$E_g$(Sr2ZnCu2(SO)2) = 2.7 eV.

NaHfCuS3 ($E_g$ = 1.5 eV) is a semiconductor.

$E_g$(Hg4BiS2Cl5) = 2.52 eV.

Take the band gap of Ce6Si4S17 to be 2.56 eV.

Ag2S (monoclinic) ($E_g$ = 1.0 eV) is a semiconductor.

The band gap of Cu3TbS3 is about 1.62 eV.

Ba3GeS5 is characterized by a band gap of approximately 3.0 eV.

For Ag3AsS3, $E_g$ = 2.0 eV.

The conduction band of RuS1.92 lies 1.29 eV above its valence band.

AgHgAsS3 is a semiconductor whose band gap is 1.9 eV.